TlInSe2 is a semiconductor whose bandgap is around 1.21 eV. The bandgap of CsTl0.9Cl3 is 2.5 eV.